CeNiIn₄ is a metal (Eg = 0 eV).

The valence and conduction bands of CeVO₄ are separated by approximately 1.8 eV.

CeIr₃ is a metal, with no band gap.

CeCrB₄ has a band gap of 0 eV. It is a metal.